The valence and conduction bands of CoGa2O4 are separated by 3.55 eV.

Eg(BaGa2GeS6) = 3.26 eV.

For CuGaSnSe4, the bandgap is 1.42 eV.

The accepted value for the bandgap of Ba2YGaTe5 is 1.08 eV.

GaP0.8As0.2 has a bandgap of 2.2 eV.

The bandgap of Tl2InGaTe4 is approximately 0.88 eV.